{"formula": "PbSe (Fm-3m): Approximate temperature coefficient of the resonant indium impurity level in PbSe, measured from the conduction-band bottom (negative means the level falls toward the band edge on heating)", "source": "measured", "value [1e-4 eV/K]": -2.5}